Laboratory data

When C4H7N3O2 (P21/c, 3-layer polytype, 293 K) is measured, the unit cell is a = 6.003 Å, b = 8.301 Å, c = 11.432 Å.
When SrLiBO3 (P21/c) is measured, the unit cell is b = 6.684 Å.